The bandgap is 0.76 eV for Ag6Ge10P12 and 2.3 eV for Rb6(PS5)(P2S10).